Some typical values of the gap are 2.45 eV for CaMgZnN2, 7.0 eV for Sr2MgSi2O7, 0.78 eV for Mg2Si, 1.6 eV for Mg3P2, 0 eV for LaMg3 and 0 eV for MgZn2.